Tin(II) telluride (SnTe)'s energy gap is 0.18 eV. Samarium(II) telluride is known to have an energy gap of around 0.63 eV. How wide is the energy gap in CuTe₂Br? It's approximately 1.2 eV. NaScTe₂ possesses an energy gap of 1.2 eV. Ba₂YInTe₅ (E_g = 1.36 eV) is a semiconductor. How wide is the energy gap in caesium telluride? It's 3.3 eV. Another example is Na₂Te₃Mo₃O₁₆, with an energy gap of around 2.95 eV. Bismuth tellurium chloride (BiTeCl) exhibits an energy gap of 0.7 eV. Sc₆FeTe₂ is a metallic conductor, and has no energy gap. For antimony telluroiodide (SbTeI), E_g = 1.28 eV.